What is the band gap of Be0.6Zn0.4O? It is approximately 5.01 eV. Zr4Pd2O is metallic, so its band gap is 0 eV.